Experimental results

composition, source, value [ppm/degC]
"Sr2TiO4 (I4/mmm, polycrystal): Temperature coefficient of the microwave resonant frequency of Sr2TiO4 ceramic with 7.5% of Sr replaced by Ca, lowered from +140 ppm/degC without Ca (positive means the frequency rises on heating)", measured, 119